Cu2CdGeS0.8Se3.2
Gap: 1.45 eV

Li2EuGeS4
Gap: 2.54 eV

Ag2ZnGeS4
Gap: 2.5 eV

Zr0.2Ti0.8S3
Gap: 1.19 eV